U3Ni3Sb4 is a narrow-gap material with a gap of around 0.27 eV. U3Sb4Rh3 is a metal (Eg = 0 eV).